lutetium (Lu)
Gap: 0 eV

lutetium iodide (LuI3)
Gap: 4.2 eV

Lu2NiMnO6
Gap: 1.56 eV

LuNiBC
Gap: 0 eV